Iron ditelluride has a band gap of 0.92 eV. Pd1.5Te2 is a metal (Eg = 0 eV). With a band gap of about 1.0 eV, diindium tritelluride (In₂Te₃) is a semiconductor. Cd0.245Hg0.755Te is known to have a band gap of around 0.14 eV. It takes approximately 0.6 eV to lift an electron across the band gap of HfGeTe₄. The band gap of Cd0.908Zn0.092Te is about 1.56 eV. The band gap is 4.1 eV in calcium telluride (CaTe), against 0.58 eV in Ag₃AuTe₂. Hg₃Te₂Cl₂ has a band gap of around 2.63 eV. Consider CuTeI, which has a band gap of 1.4 eV.